Energy gap
- HfN: 0 eV
- Li3AlN2: 4.4 eV
- Mg0.375Mn0.625GeN2: 2.7 eV
- Bi2O2NCN: 1.8 eV
- Na2H3C3N3O4: 5.06 eV
- Sn3N4: 1.55 eV
- BaZrN2: 1.97 eV
- C16H22Cl6F2N2Sn: 4.24 eV
- Ca5Bi2(NH)2: 0.94 eV
- Ca2Si5N8: 4.96 eV